Table 8. Bandgap of some solids
Material	Eg (eV)
YPd2Si2	0
Bi0.5Y0.5VO4	2.7
yttrium oxysulphide (Y2O2S)	4.7
Y6Si2.5S14	2.4